Measured properties

When PrSi (Pnma) is measured, the melting point is 1930 K.
Researchers measured NaSbO3 (R-3, powder) and found that its melting point is 1828 K.
Researchers measured ZnMoO4 (P-1) and found that its melting point is 1276 K.
Researchers measured Bi (R-3m) and found that its melting point is 545 K.
When CaBr2 (P42/mnm) is measured, the melting point is 1015 K.
Researchers measured MgI2 (P-3m1) and found that its melting point is 907 K.
Researchers measured YbPS4 (I41/acd) and found that its melting point is 1305 K.
When PI3 (P63) is measured, the melting point is 334.4 K.
When CsCaBr3 (Pm-3m) is measured, the melting point is 1096 K.
When HoAu (Pm-3m) is measured, the melting point is 1971 K.
Researchers measured CH3F (P21/c) and found that its melting point is 131 K.
Researchers measured AlBr3 (P21/c) and found that its melting point is 371 K.
Researchers measured SrSn (Cmcm) and found that its melting point is 1413 K.
Researchers measured CBr3F (Pnma) and found that its melting point is 198.5 K.
When LiNbO3 (R-3c) is measured, the melting point is 1523 K.
When ZrMn2 (P63/mmc) is measured, the melting point is 1765 K.